Another example is YP, with a band gap of 1.0 eV. Another example is LiYF4, with a band gap of about 10.3 eV. CoGeY is a metallic conductor, and has no band gap. How wide is the band gap in Y4GaSbS9? It's about 2.06 eV. YAl2Si2 is a metal (Eg = 0 eV). YB2 is a metal (Eg = 0 eV).